| Crystal | Band gap (eV) |
|---|---|
| Ga0.6In1.4Se3 | 2.09 |
| AgGaSe2 | 1.8 |
| La2Se3 | 2.3 |
| BaGdCuSe3 | 1.96 |
| PbS0.5Se0.5 | 0.33 |
| Tl2SnSe3 | 1.3 |
| ZnGa2Se4 | 2.2 |
| CsSc(SeO3)2 | 5.2 |
| In0.4Ga1.6HgSe4 | 1.99 |
| Cu2ZnSnS1.84Se2.16 | 1.27 |